Cd0.9Zn0.1Te is a semiconductor. Its bandgap is around 1.57 eV. $E_g$(Cd0.95Mn0.05Te) = 1.66 eV.